In the laboratory, VCoSi (Pnma, powder) shows a unit cell of b = 3.585 Å.
In the laboratory, Cs2ThCl6 (P-3m1) shows a unit cell of a = 7.614 Å, c = 6.038 Å, 33.68 Å³ per atom.